TbMn2O5 is a semiconductor whose bandgap is 1.4 eV.

MnS2 is characterized by a bandgap of approximately 2.0 eV.

MnHg is a metal, with no bandgap.

It takes about 3.8 eV to lift an electron across the bandgap of Mn0.47Zn0.53SiN2.